{"formula": "Ir (Fm-3m, powder, fcc)", "source": "lab-measured", "bulk modulus [GPa]": 339}
{"formula": "Ta0.785W0.215 (Im-3m, 298 K)", "source": "lab-measured", "bulk modulus [GPa]": 216.7}
{"formula": "FeH2SO5 (C2/c)", "source": "lab-measured", "bulk modulus [GPa]": 45}
{"formula": "Mg2SiO4 (Pnma)", "source": "lab-measured", "bulk modulus [GPa]": 128.8}
{"formula": "Co (P63/mmc)", "source": "lab-measured", "bulk modulus [GPa]": 190}
{"formula": "MgFe2O4 (Fd-3m, powder, spinel, 300 K)", "source": "lab-measured", "bulk modulus [GPa]": 170.5}
{"formula": "Tm2Ir2O7 (Fd-3m, powder, pyrochlore, 300 K)", "source": "lab-measured", "bulk modulus [GPa]": 206.2}
{"formula": "MoS2 (R3m, 3-layer polytype, powder, 300 K)", "source": "lab-measured", "bulk modulus [GPa]": 49}
{"formula": "Mn3O4 (I41/amd)", "source": "lab-measured", "bulk modulus [GPa]": 132.6}
{"formula": "CN2 (I-42d)", "source": "lab-measured", "bulk modulus [GPa]": 419}
{"formula": "YPO4 (I41/amd, zircon)", "source": "lab-measured", "bulk modulus [GPa]": 132}
{"formula": "Fe1.2Mg0.8SiO4 (Fd-3m)", "source": "lab-measured", "bulk modulus [GPa]": 203}
{"formula": "EuPd3B0.48 (Pm-3m, powder, cubic, boron-filled Cu3Au type (perovskite-related), 300 K)", "source": "lab-measured", "bulk modulus [GPa]": 125}
{"formula": "Fe2As (P4/nmm)", "source": "lab-measured", "bulk modulus [GPa]": 168.6}
{"formula": "ZnAu (Pm-3m)", "source": "lab-measured", "bulk modulus [GPa]": 131.5}
{"formula": "Mn (I-43m, powder)", "source": "lab-measured", "bulk modulus [GPa]": 131}
{"formula": "Mo5Si3 (I4/mcm)", "source": "lab-measured", "bulk modulus [GPa]": 242}
{"formula": "Cs0.83Fe1.72Se2 (I4/mmm, powder, ThCr2Si2-type average structure)", "source": "lab-measured", "bulk modulus [GPa]": 22.3}
{"formula": "NaCr(SiO3)2 (C2/c, with a fitted pressure derivative of 2.0, by high-pressure x-ray diffraction, on a single crystal)", "source": "lab-measured", "bulk modulus [GPa]": 134}
{"formula": "C3H7O2N (P212121, give or take 0.6)", "source": "lab-measured", "bulk modulus [GPa]": 13.1}
{"formula": "SrWO4 (I41/a, powder, scheelite)", "source": "lab-measured", "bulk modulus [GPa]": 63}
{"formula": "Li (Im-3m, polycrystal, 295 K)", "source": "lab-measured", "bulk modulus [GPa]": 11.1}
{"formula": "La2Sn2O7 (Fd-3m, powder)", "source": "lab-measured", "bulk modulus [GPa]": 183}
{"formula": "As2O3 (Fd-3m, powder)", "source": "lab-measured", "bulk modulus [GPa]": 7}
{"formula": "Ni(CN)2 (I41/amd, powder)", "source": "lab-measured", "bulk modulus [GPa]": 11.7}
{"formula": "As2Te3 (C2/m, powder)", "source": "lab-measured", "bulk modulus [GPa]": 24}
{"formula": "LuPO4 (I41/amd)", "source": "lab-measured", "bulk modulus [GPa]": 169.3}
{"formula": "CuFeO2 (R-3m, 3-layer polytype, powder)", "source": "lab-measured", "bulk modulus [GPa]": 156}
{"formula": "Pb3MgNb2O9 (Pm-3m)", "source": "lab-measured", "bulk modulus [GPa]": 103}
{"formula": "CdCO3 (R-3c, powder, 295 K)", "source": "lab-measured", "bulk modulus [GPa]": 98}
{"formula": "ZnS (F-43m, zincblende)", "source": "lab-measured", "bulk modulus [GPa]": 76.9}
{"formula": "Ag (Fm-3m)", "source": "lab-measured", "bulk modulus [GPa]": 101.2}